Zn₃Pb₃TeP₂O₁₄
Band-gap energy: 4.9 eV

V₃PN
Band-gap energy: 0 eV

Cs₃AuP₂Se₈
Band-gap energy: 2.24 eV

YP
Band-gap energy: 1.0 eV